Molybdenum diboride is metallic, so its band gap is 0 eV. ThPd2B2C has a band gap of 0 eV. It is a metal. Lithium metaborate (LiBO2) is known to have a band gap of 7.56 eV. The band gap of B4Ru4Sc is 0 eV, as it is metallic. The band gap of Nb3B2 is 0 eV, as it is metallic. What is the band gap of YRh3B? It has none, as it is a metal. Pb2BO3Br is a wide-gap material whose band gap is about 3.33 eV. Boron monophosphide (BP) is known to have a band gap of around 2.0 eV. Another example is NH4Be2BO3F2, with a band gap of 8.12 eV. Ga0.997B0.003Se has a 1.96 eV band gap.